LiGaGe2Se6
Bandgap: 2.64 eV

Li2BaGeSe4
Bandgap: 2.4 eV

lithium iodide (LiI)
Bandgap: 6.1 eV

CaLiAu
Bandgap: 0 eV

LiNb0.25Ta0.75O3
Bandgap: 4.18 eV

Li3InP2
Bandgap: 1.99 eV